{"formula": "MgSiP2 (I-42d, chalcopyrite, UV-vis-NIR transmittance)", "source": "lab-measured", "band gap [eV]": 2.34}
{"formula": "CuIn0.27Ga0.73S1.88Se0.12 (I-42d, chalcopyrite, UV-visible transmittance and reflectance)", "source": "lab-measured", "band gap [eV]": 2.0}